## WO3 (Pm-3m, powder): Lowest Ta fraction x at which oxygen-deficient W(1-x)Ta(x)O(3-x/2) is found in the cubic ReO3-type structure; it is cubic at and above this x, and tetragonal at x of about 0.1
Lab-measured results
value: 0.2 Ta fraction x of the metal sites